BaGa2GeS6
Band gap: 3.26 eV

Ge2SeS
Band gap: 1.28 eV

HfGe2
Band gap: 0 eV

Ge0.825Sn0.175
Band gap: 0.38 eV

K2EuGeSe5
Band gap: 1.84 eV

BaGe3
Band gap: 0 eV